Laboratory data

As measured, K4Mo5H4Se2O23 (C2, 293 K) is found to have a unit cell of 14.5 Å³ per atom.